Mo4Ru2Se8
Forbidden gap: 1.3 eV

barium molybdate
Forbidden gap: 4.43 eV